Rb2PdC2
Forbidden gap: 2.77 eV

tungsten monocarbide (WC)
Forbidden gap: 0 eV

C24H66N6O3Bi3I17
Forbidden gap: 1.59 eV

KCdCO3F
Forbidden gap: 5.11 eV

SnC2(SN)2
Forbidden gap: 3.37 eV

plutonium monocarbide (PuC)
Forbidden gap: 0 eV

dilithium carbonate (Li2CO3)
Forbidden gap: 7.5 eV

CdHgC4(SN)4
Forbidden gap: 3.27 eV

KSrCO3F
Forbidden gap: 6.36 eV

C18H10Cl2O2S2
Forbidden gap: 2.08 eV